barium molybdate(VI)
Energy gap: 4.43 eV

barium manganese arsenide (BaMn2As2)
Energy gap: 0.86 eV

barium tetratitanate (BaTi4O9)
Energy gap: 3.7 eV

barium chromate(VI) (BaCrO4)
Energy gap: 2.63 eV

Ba1.25Sr0.75ZnWO6
Energy gap: 3.34 eV

KBa2Ta3O10
Energy gap: 3.5 eV

BaNbO2N
Energy gap: 1.7 eV

BaFe2Al9
Energy gap: 0 eV

Cu2BaSnSeS3
Energy gap: 1.8 eV

BaPd(IO3)4
Energy gap: 1.97 eV